Researchers measured Cu0.2Ag0.8InTe2 (I-42d, diffuse reflectance, 295 K) and found that its band gap is 0.93 eV.
Researchers measured W0.92Co0.08O3 (P21/c, nanostructure) and found that its band gap is 2.49 eV.
Researchers measured TaNO (C2/m, powder, optical) and found that its band gap is 2.03 eV.
Researchers measured Ga6Te10Pb (P3121, optical) and found that its band gap is 1.35 eV.
When Li0.2Na0.8AsSe2 (Pc) is measured, the band gap is 1.72 eV.
Researchers measured CuAl0.5Ga0.5O2 (R-3m, optical absorption) and found that its band gap is 2.84 eV.
Researchers measured BaAu2S2 (I41/amd) and found that its band gap is 2.49 eV.
When Zn0.8692Cd0.1308O (P63mc, optical transmission) is measured, the band gap is 2.83 eV.
When LiMgVO4 (Cmcm, powder, UV-Vis diffuse reflectance) is measured, the band gap is 3.43 eV.
Researchers measured MgAgSb (I-4c2, estimate from experiment) and found that its band gap is 0.16 eV.
When AgGaSe2 (I-42d) is measured, the band gap is 1.79 eV.
Researchers measured Cu4Sn7S16 (R-3m, powder, rhombohedral, UV-Vis diffuse reflectance, 300 K) and found that its band gap is 0.63 eV.
When Cu6Si6O18 (R-3, powder, dehydrated dioptase, UV-VIS reflectance, 300 K) is measured, the band gap is 3.52 eV.
When TeI (P-1, thermal activation, 300 K) is measured, the band gap is 1.1 eV.
When CsPb0.6Sn0.4I3 (P4/mbm, tetragonal beta perovskite, UV-vis absorption) is measured, the band gap is 1.38 eV.
When CuInS0.8Se1.2 (I-42d, diffuse reflectance) is measured, the band gap is 1.09 eV.
Researchers measured SnSe (Pnma, few layer, 6 layers, alpha phase, scanning tunneling spectroscopy, 4.2 K) and found that its band gap is 1.4 eV.
When VOCl (Pmmn, orthorhombic layered oxyhalide (FeOCl type), optical absorption) is measured, the band gap is 2.0 eV.
Researchers measured BaZr0.8Sn0.2O3 (Pm-3m, UV-vis diffuse reflectance at room temperature) and found that its band gap is 4.5 eV.
When Cs2O (R-3m, powder, optical absorption, 4.2 K) is measured, the band gap is 1.65 eV.
When Bi2MoO6 (Pca21, nanostructure, orthorhombic koechlinite (Aurivillius), UV-Vis absorption spectroscopy) is measured, the band gap is 2.77 eV.
Researchers measured Pb2WO5 (C2/m, powder, UV/Vis reflectance absorption edge) and found that its band gap is 3.9 eV.
When BiSeI (Pnma, powder, diffuse reflectance) is measured, the band gap is 1.29 eV.
When Cu2ZnSnSe4 (I-4, film, kesterite, photoluminescence excitation, 4.2 K) is measured, the band gap is 1.03 eV.